Trinickel disulphide (Ni3S2) is a metallic conductor, and has no gap. It takes 0.32 eV to lift an electron across the gap of PbTe0.55Se0.35S0.1.